The forbidden gap is 3.7 eV for BaTeO3 (P21/m) and 9.8 eV for LiBaF3.